Table 7. Gap of some solids
Material	Eg (eV)
Na0.35K0.65AsSe2	2.01
ZnSnAs2	0.7
EuCuAs	0
In3GaAs4	0.57